Some typical values of the gap are 0.3 eV for AgBiTe₂, 0 eV for BiNi, 0 eV for Bi₂Pd, 1.2 eV for CuBi(PSe₃)₂, 2.52 eV for Hg₄BiS₂Cl₅ and 2.23 eV for RbBiGeS₄.